Another example is BaSr2Sc2Cu2S2O5, with a band gap of approximately 3.21 eV.

It takes approximately 3.75 eV to lift an electron across the band gap of BaGa2SiS6.